Band gap
- ErMnO3: 1.6 eV
- ErNi2B2C: 0 eV